Some typical values of the band gap are 3.67 eV for La₄Ge₃S₆O₆, 0.38 eV for Gd₄Ti(SeO)₄, 1.72 eV for Sr₂Sb₂Se₃O₂, 4.1 eV for TaO₂F, 1.8 eV for Co₂O₃, 4.0 eV for LiNbO₃, 0.25 eV for Ti₄O₇, 3.5 eV for Ni(HO)₂, 3.8 eV for K₂SrTa₂O₇ and 3.15 eV for Pb₂Nb₂Se₄O₁₅.